| Compound | Band gap (eV) |
|---|---|
| Tl2SiS3 | 2.6 |
| Cs2SnS14 | 2.44 |
| EuErCuS3 | 1.93 |
| copper magnesium tin sulfide | 1.6 |
| LaS3Y | 2.0 |
| Pb3.0SBr1.2I2.8 | 2.26 |
| barium sulfide (BaS) | 3.8 |
| K2Zn3S4 | 3.7 |
| AgLaSiS4 (P21/c) | 3.33 |
| SmSF | 2.53 |